Table 7. Forbidden gap of some solids
Material	Eg (eV)
BaHgSe2	1.56
Pd2Se	0